composition	value (experimental) [A]
MnO2 (Pnma): Lattice constant a of MnO2 in the rutile structure (pyrolusite, P42/mnm) at room conditions; the corresponding short axis across the chains in Pnma ramsdellite from the same specimen is longer, 4.5131 A	4.403